Ca5In2Sb6 has a band gap of around 0.64 eV.

The conduction band of Pb5Sb4S11 lies approximately 1.32 eV above its valence band.

Take the band gap of CdGa4Sb4Te to be approximately 0.8 eV.

The valence and conduction bands of ZrIrSb are separated by 1.9 eV.

It takes about 0.43 eV to lift an electron across the band gap of Ca5Ga2Sb6.

Another example is Sn2SbS1.5Se0.5I3, with a band gap of about 1.55 eV.